formula	bulk modulus (experimental) [GPa]
HgSe (F-43m)	51.66
Fe2O3 (R-3c, ceramic, corundum type (alpha))	202.7
Ir0.509Pt0.491 (Fm-3m, 295 K)	321
SiO2 (P3221, on a single crystal)	37.1
Ta0.25W0.75B (Cmcm)	340
RbI (Fm-3m)	11.1
FeS (P-62c, 300 K)	82
Ta4AlC3 (P63/mmc, powder)	261